{"formula": "Cr3Mo7 (Im-3m)", "source": "experimental", "unit cell": "a = 3.08 Å"}
{"formula": "Er0.1Gd0.9VO4 (I41/amd, 298 K)", "source": "experimental", "unit cell": "a = 7.2 Å, c = 6.34 Å"}
{"formula": "Na2ZnGe2Se6 (I4/mcm, 293 K)", "source": "experimental", "unit cell": "a = 7.757 Å, c = 18.734 Å, 25.62 Å³ per atom"}
{"formula": "V0.85Ni0.15 (Im-3m)", "source": "experimental", "unit cell": "a = 2.99 Å"}
{"formula": "C7H11 (P21/c, 173 K)", "source": "experimental", "unit cell": "8.55 Å³ per atom"}
{"formula": "Mo0.7W0.3 (Im-3m)", "source": "experimental", "unit cell": "a = 3.153 Å"}
{"formula": "NbSe3 (P21/m)", "source": "experimental", "unit cell": "21.30 Å³ per atom"}
{"formula": "MgH1.4F0.6 (P42/mnm, rutile solid solution, tetragonal, 300 K)", "source": "experimental", "unit cell": "a = 4.559 Å, c = 3.034 Å"}
{"formula": "C9H11ClN2O (P-1, 293 K)", "source": "experimental", "unit cell": "a = 7.275 Å, b = 8.882 Å, c = 9.323 Å"}
{"formula": "Co2P2O7 (P21/c, 293 K)", "source": "experimental", "unit cell": "10.72 Å³ per atom"}
{"formula": "H3CO3 (P21/c, 100 K)", "source": "experimental", "unit cell": "8.73 Å³ per atom"}
{"formula": "Hf2Al3 (Fdd2)", "source": "experimental", "unit cell": "a = 9.529 Å, b = 13.763 Å, c = 5.522 Å"}
{"formula": "FeH4C6N6 (P21/c)", "source": "experimental", "unit cell": "13.69 Å³ per atom"}
{"formula": "URu2Rh (Pm-3m)", "source": "experimental", "unit cell": "a = 3.977 Å"}
{"formula": "GdSb2O4Cl (P4212)", "source": "experimental", "unit cell": "c = 8.815 Å"}
{"formula": "AlF3 (P4/nmm)", "source": "experimental", "unit cell": "a = 10.184 Å, c = 7.174 Å, 11.63 Å³ per atom"}
{"formula": "BaAl2B2O7 (R32)", "source": "experimental", "unit cell": "a = 5.001 Å, c = 24.378 Å"}
{"formula": "LaCrGe3 (P63/mmc, powder, hexagonal perovskite, 5 K)", "source": "experimental", "unit cell": "a = 6.169 Å, c = 5.752 Å"}
{"formula": "Fe3Sn2 (R-3m)", "source": "experimental", "unit cell": "a = 5.34 Å, c = 19.8 Å"}
{"formula": "LaHg2 (P6/mmm)", "source": "experimental", "unit cell": "a = 4.958 Å, c = 3.64 Å, 25.83 Å³ per atom"}
{"formula": "Ti5.068Ge2.753Al0.179 (P63/mcm)", "source": "experimental", "unit cell": "a = 7.552 Å, c = 5.233 Å"}
{"formula": "C11H10N2O (Cc, 273 K)", "source": "experimental", "unit cell": "9.09 Å³ per atom"}
{"formula": "C23H11F5O2S2 (P-1, 293 K)", "source": "experimental", "unit cell": "a = 8.326 Å, b = 9.951 Å, c = 12.787 Å"}
{"formula": "C6H14F4GeS2 (P21/c, 120 K)", "source": "experimental", "unit cell": "a = 10.901 Å"}
{"formula": "InBr (Cmcm)", "source": "experimental", "unit cell": "a = 4.46 Å, b = 12.39 Å, c = 4.73 Å, 32.67 Å³ per atom"}
{"formula": "CuC6O2N4H4 (P21/c, 293 K)", "source": "experimental", "unit cell": "10.88 Å³ per atom"}
{"formula": "CaCO3 (Ama2, 293 K)", "source": "experimental", "unit cell": "a = 8.472 Å, b = 7.157 Å, c = 4.127 Å, 12.51 Å³ per atom"}
{"formula": "K0.98Ca0.02Fe1.00Mn0.02Zn0.01S1.98 (C2/c)", "source": "experimental", "unit cell": "a = 7.091 Å, b = 11.315 Å, c = 5.399 Å"}
{"formula": "Al5Mo (R-3c)", "source": "experimental", "unit cell": "a = 4.951 Å, c = 26.23 Å, 15.47 Å³ per atom"}
{"formula": "Tm3InN (Pm-3m, powder)", "source": "experimental", "unit cell": "a = 4.708 Å"}
{"formula": "SiC (P3m1)", "source": "experimental", "unit cell": "a = 3.08 Å, c = 35.277 Å, 10.35 Å³ per atom"}
{"formula": "Cs2KGdF6 (Fm-3m, 293 K)", "source": "experimental", "unit cell": "a = 9.569 Å"}